Laboratory data

In the laboratory, LiNiGaF6 (P42/mnm) shows a unit cell of c = 9.025 Å.
According to lab measurements, Mn3SnN (Pm-3m, 295 K) has a unit cell of a = 4.059 Å.
In the laboratory, Fe3O4 (Fd-3m) shows a unit cell of a = 8.395 Å, 10.56 Å³ per atom.
In the laboratory, Rb2ZnCl4 (Pnma) shows a unit cell of a = 9.264 Å, b = 7.286 Å, c = 12.719 Å, 30.66 Å³ per atom.
According to lab measurements, BaTb2Te4 (Pnma) has a unit cell of a = 13.661 Å, b = 4.461 Å, c = 16.182 Å, 35.22 Å³ per atom.
In the laboratory, Nb3.16Pt0.84 (Pm-3n) shows a unit cell of a = 5.173 Å.
In the laboratory, C20H17F5N2O2 (P1, 293 K) shows a unit cell of 10.54 Å³ per atom.
In the laboratory, Eu4Br6O (P63mc) shows a unit cell of a = 9.82 Å.
According to lab measurements, MgCuAs (Pnma) has a unit cell of a = 13.46 Å, b = 3.954 Å, c = 7.396 Å, 16.40 Å³ per atom.
In the laboratory, H8C3BrN (Pbca, 295 K) shows a unit cell of a = 7.426 Å, b = 8.907 Å, c = 15.802 Å, 10.05 Å³ per atom.
In the laboratory, (NH4)2IrCl6 (Fm-3m, powder) shows a unit cell of a = 9.866 Å.
In the laboratory, RhIn3 (P42/mnm) shows a unit cell of a = 6.983 Å, c = 7.111 Å.
According to lab measurements, HfGe2 (Cmcm) has a unit cell of a = 3.815 Å, b = 15.004 Å, c = 3.78 Å, 18.03 Å³ per atom.
In the laboratory, CuH4C5BrNCl (P21/c, 298 K) shows a unit cell of 13.63 Å³ per atom.
In the laboratory, BaSrZnWO6 (Fm-3m) shows a unit cell of a = 8.039 Å.
In the laboratory, MnSbSe2Br (Pbam) shows a unit cell of a = 10.046 Å, b = 25.994 Å, c = 3.969 Å, 25.91 Å³ per atom.
According to lab measurements, CuFe1.6Co0.4Ge2 (Pmma, 295 K) has a unit cell of a = 4.986 Å, b = 3.956 Å, c = 6.759 Å.
In the laboratory, FePt (P4/mmm, film, 45 nm) shows a unit cell of c = 3.711 Å.
In the laboratory, CoF2 (P42/mnm, 293 K) shows a unit cell of a = 4.696 Å, c = 3.179 Å, 11.68 Å³ per atom.
In the laboratory, Yb5Au4 (Pnma) shows a unit cell of a = 7.752 Å, b = 15.029 Å, c = 7.88 Å, 25.50 Å³ per atom.
In the laboratory, KCaCO3F (P-6m2, 293 K) shows a unit cell of a = 5.097 Å, c = 4.455 Å, 14.32 Å³ per atom.
According to lab measurements, ErWClO4 (C2/m) has a unit cell of b = 7.205 Å.
According to lab measurements, LiPtF6 (R-3, 100 K) has a unit cell of c = 13.592 Å.
In the laboratory, SeN (C2/c) shows a unit cell of a = 9.65 Å, b = 9.73 Å, c = 6.47 Å.